Values from experiment

compound, source, unit cell
CuO (C2/c), experimental, 10.0 Å³ per atom
Ca5Si3 (I4/mcm), experimental, "a = 7.65 Å, c = 14.84 Å"
K2In12Se19 (R-3), experimental, "a = 13.85 Å, c = 35.19 Å, 29.5 Å³ per atom"
"C4H14Cl2NiN2O6 (P21/c, 120 K)", experimental, a = 9.48 Å